Consider RbTiPO5, which has a band gap of about 3.35 eV.

The valence and conduction bands of Li3InP2 are separated by approximately 1.99 eV.

The accepted value for the band gap of BaPS3 is 4.3 eV.

The band gap of iron diphosphide (FeP2) is about 0.37 eV.